Take the forbidden gap of CsCdGdSe3 to be 2.6 eV. Eg(YGG (Y3Ga5O12)) = 6.6 eV. RbGaGeS4 exhibits a forbidden gap of 3.26 eV. The conduction band of thallium gallium selenide lies around 1.93 eV above its valence band. The forbidden gap is 2.26 eV in gallium(III) phosphide (GaP), against 2.15 eV in AgGaGe2Se6. CuGaSnSe4 possesses a forbidden gap of around 1.42 eV. The forbidden gap of In0.4Ga1.6HgSe4 (1.99 eV) is narrower than that of IGZO (InGaZnO4) (3.5 eV). What is the forbidden gap of PuGa3? It has none, as it is a metal.